Values from experiment

- Cs3NdBr6 (Fm-3m): melting point (experimental) 1055 K
- Cs3NdCl6 (Fm-3m): melting point (experimental) 1103 K
- CsSnBr3 (Pm-3m, roughly): melting point (experimental) 720 K
- BaTiO3 (P63/mmc): melting point (experimental) 1898 K
- GaTe (C2/m): melting point (experimental) 1097 K
- Rb3NdCl6 (Fm-3m): melting point (experimental) 1060 K
- Al2Dy (Fd-3m): melting point (experimental) 1773 K
- UMoC2 (Pnma): melting point (experimental) 2623 K